The band-gap energy is 1.96 eV for Ga0.997B0.003Se, 4.88 eV for Li2Cd3(SeO3)4, 1.35 eV for HfS0.51Se1.49, 2.5 eV for GeSe2, 3.7 eV for BaSe, 0.24 eV for Pb0.97Sn0.03Se, 2.39 eV for Pb2V2Se2O11, 2.16 eV for Cs2CdSn3Se8, 2.3 eV for La2Se3 and 1.2 eV for Ga2Se0.6Te2.4.